BaZr0.84Fe0.16O3
Gap: 3.0 eV

Ba5Nb4O15
Gap: 3.8 eV

RbPb2Nb3O10
Gap: 2.6 eV

K2Cd(SeO3)2
Gap: 4.77 eV